The bandgap is 2.24 eV for Cs3AuP2Se8, 1.02 eV for cesium titanium iodide (Cs2TiI6), 2.57 eV for CsCdDySe3 and 2.86 eV for CsPbBr0.3Cl2.7.